Reported measurements

Task: give the experimental result for Ni (Fm-3m).
Answer: mean speed of sound 3.367 km/s

Q: What mean speed of sound has been measured for Cu2Ga0.05Ge0.95Se3 (Imm2, 295 K)?
A: 2.31 km/s.

Q: What mean speed of sound has been measured for Sc0.5Lu0.5AuSn (F-43m)?
A: 2.191 km/s.